Reported measurements

[experimental] ZrGeO4 (I41/a): Position of a new Raman band that appears in ZrGeO4 with 10-15% Ti substituted on the Ge site and is absent from the undoped crystal: value = 640.1 cm-1
[experimental] HfN (Fm-3m): Position of the lower (transverse) zone-boundary acoustic Raman band under 32 GPa of pressure; up from 125 cm-1 at 0 GPa: value = 149 cm-1
[experimental] BaLiF3 (Pm-3m): Activation energy (barrier height, positive) for non-radiative decay of the Co2+ 4T2 excited state to the 4T1 ground state, in BaLiF3 with 0.05 mol% Co on octahedral sites; uncertainty 38 cm-1: value = 599 cm-1
[experimental] CdTe (F-43m, film, 300 K): Frequency of the ZnTe-like longitudinal optical (LO) phonon in Cd1-xZnxTe at x = 0.10; it rises with x towards 205.6 cm-1 in pure ZnTe: value = 177.5 cm-1
[experimental] ZnTe (F-43m, 77 K): Approximate frequency at 77 K of the Mg-Te transverse optical (impurity) mode that appears in zinc-blende Zn1-xMgxTe when up to 9% of the Zn is replaced by Mg: value = 260 cm-1
[experimental] InAs (F-43m): Approximate frequency of the disorder-induced first-order Raman band that appears in InAs(1-x)P(x) when about half of the As is replaced by P (x near 0.5), attributed to the maximum of the longitudinal acoustic phonon density of states; a band position, not a shift: value = 145 cm-1
[experimental] CrI3 (R-3): Spin-wave gap of bulk CrI3 (zone-centre acoustic magnon energy extrapolated to zero field), set by the magnetic anisotropy with easy axis out of plane; the thick-crystal reference for the monolayer's 2.4 cm-1 in the same work: value = 2.8 cm-1
[experimental] Al2O3 (R-3c, film): Frequency of the highest infrared-active Eu transverse optical phonon with 82% of Al replaced by Ga (down from 633.6 cm-1 in pure sapphire): value = 581 cm-1
[experimental] SiO2 (P3121): Frequency of the strongest A1 Raman line of alpha-quartz with all Si replaced by Ge (quartz-type GeO2), at room temperature; down from 463.6 cm-1 in pure SiO2: value = 442.2 cm-1
[experimental] InAs (F-43m, 25 K): Frequency of the local vibrational mode of isolated, dilute 12C substituting for As in InAs, at 25 K: value = 530 cm-1
[experimental] CaAl4O7 (C2/c, powder, 123 K): Energy of the emission maximum of the Fe3+ internal d-d transition, from the 4T1 excited level down to the high-spin 6A1 ground level (not the host gap), at 123 K, for Fe3+ replacing 0.1% of the tetrahedral Al in CaAl4O7: value = 12653 cm-1
[experimental] Ba2LaNbO6 (C2/m, powder, 83 K): Energy of the Mn4+ 4A2 -> 4T2 excitation band (the dopant's octahedral crystal-field splitting 10Dq, measured up from its ground state) in Ba2LaNbO6 with 1% Mn on the Nb site, at 83 K: value = 20062 cm-1